Table 6. Forbidden gap of some solids
Material	E_g (eV)
Gd3Al5O12	5.87
La4Se3O4	1.89